Values from experiment

Experiment gives GaN (P63mc, along c, 300 K) a thermal conductivity of the isotopically enriched crystal of 246 W/(m K).

Experiment gives C (Fd-3m, polycrystal, 295 K) a thermal conductivity of the isotopically enriched crystal of 2430 W/(m K).